For CrFeAs, the band gap is zero. Titanium monoarsenide is a metal ($E_g$ = 0 eV).